| Crystal | Band gap (eV) |
|---|---|
| KGaSnS4 | 2.1 |
| Co3Sn2S2 | 0 |
| SrNdCuS3 | 1.94 |
| Pb4SCl6 | 2.5 |
| Li0.6Ag0.4GaS2 | 3.4 |
| RbBiGeS4 | 2.23 |